| Compound | E_g (eV) |
|---|---|
| Zn0.4Mg0.6WO4 | 4.76 |
| W | 0 |